Tl2Pt3 is a metallic conductor, and has no band gap. Platinum digermanide has no band gap: it is a metal. Pr2Rh3Ge5 is metallic, so its band gap is 0 eV. What is the band gap of Pr3IrO7? It is 0.5 eV. Consider PrSF, which has a band gap of approximately 2.6 eV. With a band gap of around 4.74 eV, praseodymium scandate (PrScO3) is a wide-gap material. The band gap of PrMo6S8 is 0 eV, as it is metallic. For PrNi5, the band gap is zero. The band gap of PrV2Al20 is 0 eV, as it is metallic. PrMnO3 is known to have a band gap of about 1.0 eV.